Values from experiment

## Sn2Pt (Fm-3m)
Measured results
unit cell: a = 6.43 Å

## Li4Sm3Ge4 (Immm, 200 K)
Measured results
unit cell: a = 4.37 Å, b = 6.77 Å, c = 14.51 Å, 19.5 Å³ per atom

## Gd0.5Y0.5PtMg (P-62m)
Measured results
unit cell: a = 7.34 Å, c = 4.09 Å

## NaTaGeO5 (C2/c)
Measured results
unit cell: a = 6.84 Å, b = 8.92 Å, c = 7.42 Å

## V7O13 (P-1)
Measured results
unit cell: a = 5.44 Å

## Fe2Si (P-3m1)
Measured results
unit cell: a = 3.98 Å, c = 5.07 Å

## CePtCd (P-62m, powder)
Measured results
unit cell: a = 7.64 Å

## RuI3 (R-3, 300 K)
Measured results
unit cell: a = 6.79 Å, c = 19.03 Å

## Co0.1Zn0.9Fe2O4 (Fd-3m, 295 K)
Measured results
unit cell: a = 8.43 Å

## K4Na2TeO6 (P21/c)
Measured results
unit cell: 15.4 Å³ per atom

## C6H4N2O4 (P21/c)
Measured results
unit cell: a = 5.68 Å

## K2Ge2Se5 (P21/m)
Measured results
unit cell: a = 10.2 Å, b = 11.54 Å, c = 9.81 Å